Reported measurements

When AgInO2 (R-3m, film, optical absorption) is measured, the optical gap is 4.2 eV.

Researchers measured CsPb2Cl0.93Br4.07 (I4/mcm, diffuse reflectance onset) and found that its optical gap is 3.88 eV.